Ytterbium rhodium silicide is metallic, so its band gap is 0 eV.

The accepted value for the band gap of silicon(IV) selenide (SiSe2) is approximately 2.4 eV.

LaNi9Si4 has a band gap of 0 eV. It is a metal.

YCo9Si4 is a metallic conductor, and has no band gap.